Some typical values of the band gap are 1.91 eV for C8H22N2OBi2I8, 2.45 eV for Na2FeH4C5(N2O)3, 3.8 eV for Cu6Si6O24H12, 3.2 eV for Cu2PHO5, 0 eV for HfZr2 and 1.13 eV for HfSe2.